Another example is Zn0.95Mg0.05O, with a band gap of around 3.26 eV.

ZnV2O6 has a wider band gap (2.09 eV) than YBa2Cu3O6 (1.7 eV).

The conduction band of Sr2YTaO6 lies about 4.7 eV above its valence band.